Reported measurements

| composition | static permittivity, lab-measured |
|---|---|
| CsCl (Pm-3m) | 7.2 |
| SrF2 (Fm-3m, at 300 K, by the method of substitution, on single crystals) | 6.46 |
| CaTiO3 (Pnma, 295 K) | 190 |
| Mg1.80Fe0.22SiO4 (Pnma, along c) | 7.16 |
| La1.1Y0.9O3 (Ia-3, film, 7.5 nm) | 20 |
| InSe (R3m, along c) | 7.8 |
| SrMnO3 (Pm-3m, 5 K) | 110 |
| BaTiO3 (P4mm, along c) | 127 |
| Li2WO4 (R-3, polycrystal) | 5.5 |
| LiZnVO4 (R-3) | 7.6 |
| Dy3Ga5O12 (Ia-3d) | 12.36 |
| TbMnO3 (Pnma, along b, 300 K) | 17.66 |
| SrLi2Ta2O7 (Cmcm, powder) | 24.2 |
| LaTaN2O (C2/m) | 200 |
| Bi2Se3 (R-3m, rhombohedral layered (tetradymite type), in the basal plane, 300 K) | 100 |
| K2CO3 (P21/c, 291 K) | 4.96 |
| CoAl2O4 (Fd-3m, polycrystal) | 9.34 |
| BaSe (Fm-3m) | 10.7 |
| Ba2Sr3Nb4O15 (P-3m1) | 50.6 |
| I (Cmce, middle principal value, 295 K) | 6 |
| HfZrTiSnO8 (Pbcn) | 25.6 |
| BaZr(GeO3)3 (P-6c2, polycrystal) | 9.45 |
| Sc0.3Al0.7N (P63mc, wurtzite, along c) | 16.8 |
| Ba2EuNbO6 (I4/m) | 40 |
| Ca2ZnSi2O7 (P-421m, polycrystal) | 11 |
| BeO (P63mc, 293 K) | 7.35 |
| CaWO4 (I41/a, in the basal plane, 297.5 K) | 11.7 |
| MgF2 (P42/mnm, powder, 300 K) | 5.289 |
| Si(Bi3O5)4 (I23) | 56 |
| SrSm2Al2O7 (I4/mmm) | 21.3 |
| Ca2MgSi2O7 (P-421m, along c) | 7.97 |
| ZnAs2 (P21/c) | 15 |